Experimental results

According to lab measurements, Lu2CCl2 (R-3m, 3-layer polytype) has a unit cell of a = 3.602 Å, c = 27.16 Å. In the laboratory, TbMnO3 (Pnma, 295 K) shows a unit cell of a = 5.838 Å. In the laboratory, MnIr (P4/mmm) shows a unit cell of a = 2.726 Å, c = 3.643 Å, 13.53 Å³ per atom. In the laboratory, ErC3O5N9H8 (Fmm2, 296 K) shows a unit cell of a = 6.622 Å, b = 11.256 Å, c = 14.192 Å, 10.17 Å³ per atom. In the laboratory, BaIr2P2 (I4/mmm, ceramic, ThCr2Si2-type tetragonal, 300 K) shows a unit cell of a = 3.946 Å, c = 12.572 Å. In the laboratory, PuPd5Al2 (I4/mmm) shows a unit cell of a = 4.13 Å. In the laboratory, CuBi0.9Sb0.1S2 (Pnma) shows a unit cell of a = 6.123 Å, b = 3.893 Å, c = 14.523 Å. According to lab measurements, La2O2Fe2OS2 (I4/mmm, powder, anti-Sr2MnO2Mn2Sb2 type, tetragonal, 1.8 K) has a unit cell of a = 4.035 Å, c = 17.824 Å. According to lab measurements, Mg1.4Ni0.6SiO4 (Pnma, 295 K) has a unit cell of a = 10.199 Å. In the laboratory, NiCo2O4 (Fd-3m, powder) shows a unit cell of a = 8.13 Å. In the laboratory, Ti0.887Nb0.113O2 (P42/mnm) shows a unit cell of a = 4.621 Å, c = 2.971 Å. In the laboratory, GdMn6Sn6 (P6/mmm, hexagonal HfFe6Ge6 type) shows a unit cell of a = 5.54 Å, c = 9.032 Å.